| Compound | $E_g$ (eV) |
|---|---|
| LiNb0.11Ta0.89O3 | 4.01 |
| TaCuS3 | 1.24 |
| TaIrSn | 2.4 |
| RbTaN2 | 2.5 |
| tantalum triselenide | 0 |
| CaTa4O11 | 4.4 |
| Rb3Ta2AsS11 | 2.21 |
| K2SrTa2O7 | 3.8 |
| Ta2Se | 0 |
| elemental tantalum | 0 |